Experimental results

RhTaO4 (P42/mnm) was studied experimentally, and its unit cell equals c = 3.03 Å.

FeSb6Pb4S14 (P21/c, 296 K) was studied experimentally, and its unit cell equals 24.27 Å³ per atom.

As measured, KTlO (C2/m) is found to have a unit cell of a = 12.91 Å, b = 3.625 Å, c = 6.283 Å.

KH3F4 (R-3c) was studied experimentally, and its unit cell equals a = 7.458 Å, c = 11.818 Å.

C9H8Cl2N2OS (P-1, 293 K) was studied experimentally, and its unit cell equals 12.05 Å³ per atom.

Na2MnGe2Se6 (I4/mcm, 153 K) was studied experimentally, and its unit cell equals a = 7.772 Å, c = 19.077 Å, 26.19 Å³ per atom.

Cs6W11O36 (Cc) was studied experimentally, and its unit cell equals 15.88 Å³ per atom.

C6H5F3MoO3 (C2/c, 123 K) was studied experimentally, and its unit cell equals a = 20.591 Å, b = 6.933 Å, c = 12.392 Å.

MnFe4Si3 (P63/mcm) was studied experimentally, and its unit cell equals a = 6.802 Å, c = 4.729 Å.

AmP (Fm-3m) was studied experimentally, and its unit cell equals a = 5.711 Å.

LaTe (Fm-3m) was studied experimentally, and its unit cell equals a = 6.409 Å, 32.91 Å³ per atom.

AlVTe2O8 (P21/c, 298 K) was studied experimentally, and its unit cell equals 13.05 Å³ per atom.